Take the forbidden gap of LaTaO2N to be 1.9 eV. The accepted value for the forbidden gap of TaIrSn is around 2.4 eV.